Researchers measured YbAu3Al7 (R-3c, 293 K) and found that its unit cell is c = 21.111 Å.
When SiBCNH3Cl3 (R3c) is measured, the unit cell is a = 17.125 Å, c = 12.303 Å, 17.36 Å³ per atom.